Researchers measured TaC (Fm-3m, polycrystal) and found that its unit cell is a = 4.45 Å.

When C5H5NICl (P21/c, 110 K) is measured, the unit cell is 13.7 Å³ per atom.

Researchers measured SbP2O7 (P21/c) and found that its unit cell is 13.2 Å³ per atom.

Researchers measured K3Ga2P3O12 (Pna21, 293 K) and found that its unit cell is a = 8.67 Å, b = 17.01 Å, c = 8.39 Å, 15.5 Å³ per atom.

Researchers measured YbNiSn (Pnma, polycrystal) and found that its unit cell is c = 7.62 Å.

Researchers measured CeAsSe (Pnma, 295 K) and found that its unit cell is a = 5.8 Å, b = 5.77 Å, c = 17.82 Å, 24.8 Å³ per atom.

Researchers measured ZnN6 (P21/c) and found that its unit cell is a = 3.46 Å, b = 16.26 Å.

When LaZnAsO (P4/nmm, powder) is measured, the unit cell is a = 4.09 Å, c = 9.07 Å.

Researchers measured TiO (P-62m) and found that its unit cell is a = 4.99 Å, c = 2.88 Å.

When Sm7VSe8O4 (Pbam) is measured, the unit cell is a = 14.2 Å, b = 15.45 Å, c = 3.95 Å, 21.7 Å³ per atom.

Researchers measured Ti2AlN (P63/mmc) and found that its unit cell is a = 3 Å, c = 13.65 Å.

When TlH2C6S4Br4N2 (Pnma, 120 K) is measured, the unit cell is a = 10.02 Å, b = 16.39 Å, c = 9.04 Å, 19.5 Å³ per atom.